Table 2. Gap of some solids
Material	E_g (eV)
MnBi	0
MnP₄ (C2/c)	0.28
Zn0.51Mn0.49Ga2Se4	2.38
CaMnO₃	1.55
DyMn₂O₅	1.78
Mn₂V₂O₇	1.75